Values from experiment

[measured] K2GeF6 (P-3m1, powder): highest zone-centre phonon = 630 cm⁻¹
[measured] KAsF6 (R-3, powder): highest zone-centre phonon = 703 cm⁻¹
[measured] Zr0.294Hf0.706SiO4 (I41/amd): highest zone-centre phonon = 1017 cm⁻¹
[measured] SiC (F-43m, 3-layer polytype): highest zone-centre phonon = 795 cm⁻¹
[measured] Rb2SnCl6 (Fm-3m, 295 K): highest zone-centre phonon = 318.2 cm⁻¹
[measured] Si0.929Al0.071O1.972H0.016 (P42/mnm): highest zone-centre phonon = 949.6 cm⁻¹
[measured] BaSO4 (Pnma): highest zone-centre phonon = 1167 cm⁻¹
[measured] TiS3 (P21/m, monoclinic, 300 K): highest zone-centre phonon = 556 cm⁻¹
[measured] CdGeAs2 (I-42d): highest zone-centre phonon = 273.7 cm⁻¹
[measured] Bi(BO2)3 (C2, 300 K): highest zone-centre phonon = 1484 cm⁻¹
[measured] Se (P3121, trigonal): highest zone-centre phonon = 233 cm⁻¹
[measured] TbInO3 (P63cm, at 20 K, by polarised Raman spectroscopy, on a single crystal): highest zone-centre phonon = 610 cm⁻¹
[measured] LiNbO3 (R-3, powder): highest zone-centre phonon = 738 cm⁻¹
[measured] Sb2Te (P-3m1, film): highest zone-centre phonon = 162 cm⁻¹
[measured] BaWO4 (I41/a): highest zone-centre phonon = 925 cm⁻¹
[measured] C8H5ClMoO3 (P21/c): highest zone-centre phonon = 3127 cm⁻¹
[measured] Cs2UO2Cl4 (C2/m): highest zone-centre phonon = 922 cm⁻¹
[measured] Ba2ZnWO6 (Fm-3m, powder): highest zone-centre phonon = 822 cm⁻¹
[measured] ZnSe (F-43m, film, 80 K): highest zone-centre phonon = 208 cm⁻¹
[measured] Si2H2O3 (R-3, powder): highest zone-centre phonon = 2302 cm⁻¹
[measured] C3H12BN (R3m): highest zone-centre phonon = 3025 cm⁻¹
[measured] Cu10.45Fe0.87Zn0.49As3.70Sb0.27S13.19 (I-43m): highest zone-centre phonon = 385 cm⁻¹
[measured] Ca3(PO4)2 (R-3m, powder): highest zone-centre phonon = 1095 cm⁻¹
[measured] LiInS2 (Pna21, at room temperature, by infrared reflectivity, on a single crystal): highest zone-centre phonon = 400 cm⁻¹